The bandgap of LaTiO3 is 0.2 eV.

It takes 2.25 eV to lift an electron across the bandgap of CoTiO3.

TiSiRu2's bandgap is 0.24 eV.

Bi12TiO20 exhibits a bandgap of approximately 3.1 eV.

Ti3N4 has a bandgap of about 0.93 eV.

The bandgap of TiNi2Al is 0 eV, as it is metallic.